Some typical values of the band gap are 6.0 eV for lanthanum sesquioxide (La2O3), 3.3 eV for lanthanum iodide (LaI3), 4.5 eV for lanthanum stannate (La2Sn2O7), 3.18 eV for LaBS3, 0 eV for lanthanum chromium triantimonide (LaCrSb3) and 1.0 eV for LaMnPO.